- La0.65Ce0.05Sr0.3MnO3 (R-3c, ceramic, rhombohedral perovskite, hexagonal setting, 300 K): unit cell (experimental) a = 5.504 Å, c = 13.369 Å
- Er2Be2GeO7 (P-421m): unit cell (experimental) a = 7.38 Å, c = 4.786 Å, 10.86 Å³ per atom
- Mg0.820Al0.405Si0.775O3 (R-3): unit cell (experimental) a = 4.753 Å, c = 13.344 Å
- C20H8N2S4 (P21, 298 K): unit cell (experimental) c = 13.718 Å
- Fe0.99O (Fm-3m): unit cell (experimental) a = 4.326 Å
- Ti4AlN3 (P63/mmc, powder): unit cell (experimental) c = 23.381 Å
- Mg4P6Rh7 (Im-3m): unit cell (experimental) a = 7.841 Å, 14.18 Å³ per atom
- Ti5O9 (P-1): unit cell (experimental) 10.61 Å³ per atom
- SrMo2Se2O11 (P-1, 200 K): unit cell (experimental) 14.75 Å³ per atom
- LiGaS2 (Pna21): unit cell (experimental) a = 6.519 Å, b = 7.872 Å, c = 6.238 Å, 20.01 Å³ per atom
- Fe3P4H12N2O16 (P21/c, 173 K): unit cell (experimental) 9.66 Å³ per atom
- AgMoPO6 (P21/c): unit cell (experimental) 12.73 Å³ per atom